It takes around 4.83 eV to lift an electron across the bandgap of RbPb2Cl5. What is the bandgap of CaRbFe4As4? It has none, as it is a metal. RbH is characterized by a bandgap of approximately 4.91 eV. Rb2TeBr6 has a bandgap of around 2.19 eV. For RbPAuSe3, $E_g$ = 1.95 eV. RbZn2BBr2O3 ($E_g$ = 5.79 eV) is an insulator.